Band-gap energy
- potassium nickel trifluoride (KNiF3): 6.2 eV
- Sr2TiO3F2: 3.36 eV
- Nb3O7F: 3.39 eV
- Sr2ScO3F: 5.38 eV
- Hg3NbF6: 0 eV
- SnI2(O3F)2: 4.08 eV
- LLF (LiLuF4): 11.0 eV
- potassium calcium trifluoride (KCaF3): 10.86 eV
- rubidium fluoride: 10.3 eV
- BaCuSeF: 3.0 eV